Take the band gap of Ba3Zr2S7 to be 1.28 eV. Take the band gap of Ba0.928Ca0.072Si2 to be 1.17 eV. Barium monoxide (BaO) is a wide-gap material with a band gap of 4.0 eV. The band gap of barium is 0 eV, as it is metallic.